## InAs (F-43m): Pressure at which zinc-blende InAs turns metallic (its band gap closes) on compression, at its first pressure-induced phase transition
Experimental results
value: 7.15 GPa

## Mg2SiO4 (Imma, powder): Pressure at which the effective line width of the infrared Si-O stretching bands near 900 cm-1 turns from rising to falling on compression, a reversible change that the authors read as a probable orthorhombic-to-monoclinic transition
Experimental results
value: 10 GPa

## Mg (P63/mmc, hcp to bcc): hcp to bcc on compression (reverse at 44 GPa)
Experimental results
value: 58 GPa

## CaO (Fm-3m, powder, 295 K): Pressure of the transition of CaO from the rock-salt (B1) to the CsCl-type (B2) structure at 295 K (the transition shows hysteresis; on compression it was seen at about 61-63 GPa)
Experimental results
value: 58.8 GPa

## AsS (C2/c): Zero-pressure bulk modulus K0 = -V dP/dV of beta-As4S4, from a third-order Birch-Murnaghan fit (K' = 8.9) to room-temperature volumes under hydrostatic pressure up to 2.86 GPa
Experimental results
value: 10.9 GPa

## BaF2 (Fm-3m, powder): Pressure above which BaF2, compressed from the fluorite phase, turns into the hexagonal P63/mmc (Ni2In-type) phase; it forms from the intermediate cotunnite (Pnma) phase, which replaces fluorite at about 3 GPa
Experimental results
value: 12 GPa

## HgS (F-43m, powder): Pressure at which the cinnabar phase first appears on compressing zinc blende HgS(1-x)Se(x) with x = 0.70 (70% of S replaced by Se)
Experimental results
value: 0.97 GPa

## LaCrO3 (Pnma, powder, orthorhombic perovskite): orthorhombic Pnma to rhombohedral R-3c, on compression
Experimental results
value: 4.5 GPa

## Cs4PbBr6 (R-3c, trigonal, 300 K): trigonal phase to high-pressure phase, from disappearance of Raman line
Experimental results
value: 3 GPa

## NiPS3 (C2/m, slipped monoclinic (HP-I)): insulator-metal transition
Experimental results
value: 20 GPa

## PbTe (Fm-3m, powder, rocksalt, 300 K): rocksalt to high-pressure structure, on compression
Experimental results
value: 5.7 GPa

## Ga2O3 (C2/m, powder): Onset pressure of the monoclinic (C2/m) to corundum (R-3c) change in bulk Ga2O3 compressed in nitrogen at room temperature; lower end of the reported 6.5-7 GPa. An onset on compression, not an equilibrium pressure
Experimental results
value: 6.5 GPa

## AlPO4 (P3121, powder): Approximate pressure above which berlinite transforms, on compression, to a crystalline phase consistent with the CrVO4 type (Cmcm)
Experimental results
value: 13 GPa

## CuWO4 (P-1, powder, 295 K): Zero-pressure bulk modulus B0 describing the fall of the cell volume of triclinic CuWO4 under quasi-hydrostatic pressure in argon (second-order Birch-Murnaghan fit, B0' fixed at 4, V0 = 132.8 A^3)
Experimental results
value: 139 GPa

## Sn (Im-3m, polycrystal, 295 K): Isothermal bulk modulus (-V dP/dV) of bcc Sn at a pressure of 76 GPa and room temperature, from a Birch-Murnaghan fit referred to 76 GPa of volumes from 76 to 230 GPa
Experimental results
value: 347 GPa

## Ti (P63/mmc, 1273 K): Isotropic (polycrystal) shear modulus of Ti after the change from hcp to bcc (beta), at 1000 C; the bcc phase's own value, not a difference (about 5% below hcp Ti near the transition)
Experimental results
value: 20.7 GPa

## V (Im-3m, polycrystal, 295 K): Zero-pressure bulk modulus K0 = -V dP/dV of vanadium, from a third-order Birch-Murnaghan fit to room-temperature volumes up to 120 GPa (V0 = 13.91 A^3 per atom, K' = 5.4; the fit spans the bcc phase and its slight rhombohedral distortion above 53 GPa, with no volume jump)
Experimental results
value: 152 GPa

## Te (P3121, trigonal Te-I to triclinic Te-II, 300 K): Te-I to Te-II structural transition, from jump in Drude weight and dc conductivity
Experimental results
value: 4.3 GPa

## Bi2Se3 (R-3m, powder): Zero-pressure axial modulus of the a axis under hydrostatic pressure, from a Birch-Murnaghan fit of a cubed against pressure with B0' fixed at 4; a shrinks, with initial d ln a/dP = -1/(3 B0). Room temperature
Experimental results
value: 62 GPa

## EuO (Fm-3m, powder, NaCl (B1) to CsCl (B2)): onset of first-order B1 to B2 structural transition on compression; phases coexist up to 59 GPa
Experimental results
value: 44 GPa

## Sb (R-3m, powder, rhombohedral A7 to Sb-II): Sb-I to Sb-II, onset on increasing pressure
Experimental results
value: 8.2 GPa

## Si (Fd-3m, diamond cubic, 300 K): third-order combination E1 = C111+2C112, earlier experiment (ref. 31)
Experimental results
value: -1854 GPa

## FeAl2O4 (Fd-3m, powder, cubic spinel to tetragonal spinel, 300 K): cubic Fd-3m to tetragonal I41/amd on compression
Experimental results
value: 18 GPa

## Ca2N (R-3m, powder, 295 K): Approximate pressure at which Ca2N, compressed at room temperature from the layered R-3m phase, transforms reversibly to Ca2N-II (probably a distorted anti-Th3P4 structure)
Experimental results
value: 12 GPa